What is the band gap of sodium β-alumina (NaAl11O17)? It is 6.0 eV.

NaHfCuSe3 is a semiconductor. Its band gap is 1.3 eV.